Laboratory data

## Tl2TiF6 (P-3m1, powder)
Experimental results
unit cell: a = 5.96 Å, c = 4.86 Å

## LiNb0.2Ta0.8O3 (R3c, ferroelectric R3c, hexagonal setting, 300 K)
Experimental results
unit cell: a = 5.15 Å, c = 13.79 Å

## NaSnAu (Pnma)
Experimental results
unit cell: a = 7.48 Å, b = 4.53 Å, c = 8.09 Å, 22.8 Å³ per atom

## BaEr2NiO5 (Immm, 294 K)
Experimental results
unit cell: a = 3.75 Å, b = 5.74 Å, c = 11.28 Å, 13.5 Å³ per atom

## H14PtC6I2N2O2 (P21/c, 100 K)
Experimental results
unit cell: 12.1 Å³ per atom

## SbH9C3SCl4 (C2/c, 293 K)
Experimental results
unit cell: 15.0 Å³ per atom

## V0.911W0.089O2 (P42/mnm, 295 K)
Experimental results
unit cell: a = 4.57 Å, c = 2.87 Å

## BaIn2As2 (P2/m, monoclinic EuGa2P2 type, 200 K)
Experimental results
unit cell: a = 10.27 Å, b = 4.3 Å, c = 13.33 Å

## Na2La2Ti3O10 (I4/mmm, powder)
Experimental results
unit cell: a = 3.84 Å, c = 28.54 Å

## C20H21 (P-1, 100 K)
Experimental results
unit cell: 9.0 Å³ per atom

## Ba2Bi2Se3O2 (P21/c, 295 K)
Experimental results
unit cell: 26.4 Å³ per atom

## C12H12N2O8U (P-1, 296 K)
Experimental results
unit cell: 10.5 Å³ per atom